[experimental] Zn4Si2H4O10 (Imm2, orthorhombic hemimorphite): elastic constant C33 = 119.7 GPa
[experimental] CH4N2S (Pnma, 293 K): elastic constant C33 = 14.86 GPa
[experimental] Bi (R-3m, 4.2 K): elastic constant C33 = 40.4 GPa
[experimental] CsP(HO2)2 (P21/m): elastic constant C33 = 65.45 GPa
[experimental] MoPbO4 (I41/a): elastic constant C33 = 91.7 GPa
[experimental] Mn3Ge (P63/mmc, hexagonal kagome, antiferromagnetic, 300 K): elastic constant C33 = 201.5 GPa
[experimental] CrSi2 (P6222, hexagonal C40): elastic constant C33 = 385.2 GPa
[experimental] ZrAl3 (I4/mmm, 295 K): elastic constant C33 = 208.3 GPa
[experimental] BiB3O6 (C2, alpha, monoclinic, 293 K): elastic constant C33 = 205.2 GPa
[experimental] TeO2 (P41212): elastic constant C33 = 105.8 GPa
[experimental] LiYF4 (I41/a): elastic constant C33 = 156 GPa
[experimental] KP(HO2)2 (I-42d, 295 K): elastic constant C33 = 56.2 GPa